The conduction band of Tl2SnTe5 lies approximately 0.25 eV above its valence band. The conduction band of thallium(I) iodide (TlI) lies 2.8 eV above its valence band. The accepted value for the gap of Tl4PbI6 is 2.35 eV. With a gap of around 1.6 eV, Tl2Mn2O7 is a semiconductor. It takes about 1.96 eV to lift an electron across the gap of Cs2AgTlCl6. Another example is TlTaS3, with a gap of 0.78 eV. AgTlS2 has a gap of about 1.1 eV. The accepted value for the gap of Tl2TeBr6 is around 2.06 eV. AgTlTe2 has a 0.6 eV gap. TlInGe2Se6 is a semiconductor. Its gap is around 2.38 eV.